What is the energy gap of ferrous niobate? It is 2.08 eV. AgFeSe2 is a narrow-gap material. Its energy gap is about 0.23 eV. The conduction band of iron iodate (Fe(IO3)3) lies around 2.1 eV above its valence band. The valence and conduction bands of Cs2FeAgCl6 are separated by around 1.55 eV.